## LiNbO3 (R3c, film, hexagonal LiNbO3, UV-visible absorption)
Experimental results
optical gap: 3.97 eV

## Cu2HgSnS4 (I-42m, at an unstated temperature)
Experimental results
optical gap: 0.9 eV

## DyVO4 (I41/amd, roughly, at an unstated temperature, by diffuse reflectance, on a polycrystal)
Experimental results
optical gap: 3.72 eV

## Sr0.99Eu0.01Al12O19 (P63/mmc, host absorption edge in VUV luminescence excitation, 4 K)
Experimental results
optical gap: 7.8 eV

## C40H42 (P-1, film, optical absorption onset)
Experimental results
optical gap: 2.47 eV

## C24H66N6O3Bi3I17 (P21/c, absorption onset)
Experimental results
optical gap: 1.59 eV

## Bi12SiO20 (I23, at an unstated temperature, by spectroscopic ellipsometry, on a single crystal)
Experimental results
optical gap: 3.25 eV

## K2TeI6 (P21/c, optical)
Experimental results
optical gap: 1.38 eV

## Al0.41In0.03Ga0.56N (P63mc, spectroscopic ellipsometry, in the basal plane, 295 K)
Experimental results
optical gap: 4.06 eV

## C16H8Br2N2O2 (P21/c, film, UV-vis absorption edge)
Experimental results
optical gap: 1.7 eV

## RbGdS2 (R-3m, at room temperature, from photoluminescence excitation spectra, on an Eu-doped single crystal)
Experimental results
optical gap: 3.86 eV

## RbPb2Br5 (I4/mcm, polarized optical absorption edge)
Experimental results
optical gap: 3.42 eV

## Ca2CuO2Cl2 (I4/mmm, reflectivity with Kramers-Kronig analysis, in the basal plane, 295 K)
Experimental results
optical gap: 2.1 eV

## Cs2SnCl5.11Br0.89 (Fm-3m, diffuse reflectance)
Experimental results
optical gap: 4.42 eV

## SnO2 (P42/mnm, film, ellipsometry)
Experimental results
optical gap: 3.81 eV

## P (P2/c, few layer, 2 layers, violet phosphorus, bilayer, micro optical absorption (reflectance))
Experimental results
optical gap: 2.23 eV

## Cs2TiCl6 (Fm-3m, film, optical absorption onset)
Experimental results
optical gap: 2.54 eV

## Sn0.925Mn0.075O2 (P42/mnm, doped, rutile (cassiterite), optical absorption, 300 K)
Experimental results
optical gap: 3.6 eV

## PdSeO3 (P21/m, nanostructure, 2 layers, UV-vis absorption)
Experimental results
optical gap: 2.71 eV

## Mg(BiO3)2 (P42/mnm, at an unstated temperature, on a degenerate n-type polycrystal)
Experimental results
optical gap: 1.8 eV

## MoSe2 (P63/mmc, monolayer, photoluminescence, 300 K)
Experimental results
optical gap: 1.56 eV

## SrCrO4 (P21/c, taken as an indirect gap, at an unstated temperature, by optical absorption, on a single crystal)
Experimental results
optical gap: 2.45 eV

## SrSnO3 (Pnma, roughly, an indirect gap, at an unstated temperature)
Experimental results
optical gap: 4.1 eV

## BaScCuS3 (Cmcm, at an unstated temperature, by diffuse reflectance, on a powder)
Experimental results
optical gap: 2.06 eV